The valence and conduction bands of mercury(II) sulfate are separated by approximately 4.13 eV. Ag2HgSnS4 is known to have a band gap of 1.38 eV.